Eg(Ba3GeS5) = 3.0 eV. For BaSn2S5, the bandgap is about 2.35 eV. Nb3B4 is a metal (Eg = 0 eV). Ba5(BO3)3F is an insulator whose bandgap is approximately 5.3 eV. MgB2 has a bandgap of 0 eV. It is a metal. Sr2Co(BO3)2 (Eg = 3.5 eV) is a wide-gap material.